Some typical values of the band-gap energy are 0 eV for InMo₃Se₃, 0.5 eV for Eu₃InP₃, 2.6 eV for In₂O₃(ZnO)₃ and 0 eV for LaIn₃.